Task: give the experimental result for ThOs2Si2 (I4/mmm).
Answer: unit cell a = 4.19 Å

Q: What unit cell has been measured for Dy4CdIr (F-43m, powder)?
A: a = 13.544 Å.

Task: give the experimental result for CaTiSiO5 (P21/c, 350 K).
Answer: unit cell 11.61 Å³ per atom

Q: What unit cell has been measured for C16H20NiO10 (P-1, 293 K)?
A: 8.92 Å³ per atom.

Q: What unit cell has been measured for BaTiO3 (P4mm, powder)?
A: a = 3.996 Å, c = 4.031 Å.

Task: give the experimental result for CH4O2N4 (P-1, 298 K).
Answer: unit cell 9.71 Å³ per atom

Q: What unit cell has been measured for MnH11C5NO6 (Cc, 185 K)?
A: 9.51 Å³ per atom.

Task: give the experimental result for NdRhIn2 (Cmcm, polycrystal).
Answer: unit cell a = 4.425 Å